Experimental results

According to lab measurements, C9H7NO4Zn (C2/c, 293 K) has a unit cell of 9.34 Å³ per atom.

According to lab measurements, Mo6Ga31 (P-1, powder, triclinic) has a unit cell of a = 9.37 Å, b = 9.47 Å, c = 14.25 Å.

According to lab measurements, EuIn2P2 (P63/mmc, 90 K) has a unit cell of a = 4.083 Å, c = 17.595 Å, 25.40 Å³ per atom.

According to lab measurements, KAlSi3O8 (I4/m, tetragonal hollandite, 300 K) has a unit cell of a = 9.315 Å, c = 2.723 Å.

In the laboratory, BaV4O9 (P2/c, 100 K) shows a unit cell of 11.66 Å³ per atom.

In the laboratory, C12HF10N (C2, 130 K) shows a unit cell of 11.48 Å³ per atom.

According to lab measurements, Mg3Al2Si3O12 (Ia-3d) has a unit cell of a = 11.459 Å, 9.40 Å³ per atom.

According to lab measurements, Co3Sn1.05In0.95S2 (R-3m) has a unit cell of a = 5.32 Å, c = 13.453 Å.

In the laboratory, Ba2SmInTe5 (Cmc21, 153 K) shows a unit cell of a = 4.535 Å, b = 20.151 Å, c = 14.086 Å, 35.76 Å³ per atom.

In the laboratory, NaAg3S2 (Fd-3m, polycrystal, 300 K) shows a unit cell of a = 12.36 Å.

In the laboratory, Ge2N2O (Cmc21) shows a unit cell of a = 9.312 Å, b = 5.755 Å, c = 5.105 Å.

According to lab measurements, KSn4P3O12 (R3c, 293 K) has a unit cell of a = 9.734 Å, c = 24.475 Å, 16.74 Å³ per atom.

According to lab measurements, C3H5NBr (P21/c, 100 K) has a unit cell of 11.59 Å³ per atom.

According to lab measurements, C5H8O4 (C2/c, 130 K) has a unit cell of 8.69 Å³ per atom.

In the laboratory, LiPd (P-6m2) shows a unit cell of a = 2.751 Å, c = 4.227 Å, 13.85 Å³ per atom.

In the laboratory, La2CuS4 (P21/c) shows a unit cell of 21.90 Å³ per atom.

According to lab measurements, SrC6 (P63/mmc, polycrystal) has a unit cell of a = 4.308 Å.

According to lab measurements, BaB2O4 (R3c, 173 K) has a unit cell of a = 12.583 Å, c = 12.729 Å, 13.85 Å³ per atom.

In the laboratory, VH4C4O6F (P21/c, 295 K) shows a unit cell of 10.15 Å³ per atom.

According to lab measurements, C4H3BrN2O (P21/c, 173 K) has a unit cell of b = 17.383 Å.

In the laboratory, H6C2O (Pc, 87 K) shows a unit cell of 8.29 Å³ per atom.

According to lab measurements, Ba2PrBiO6 (C2/m, powder) has a unit cell of b = 6.158 Å.

In the laboratory, Cr0.9Fe1.1O3 (R-3c) shows a unit cell of a = 5.012 Å, c = 13.632 Å.

In the laboratory, H6C3S4 (P21/c, 294 K) shows a unit cell of 12.72 Å³ per atom.